The band gap is 1.5 eV for Sr₂CuO₃ and 3.1 eV for LaOCuS.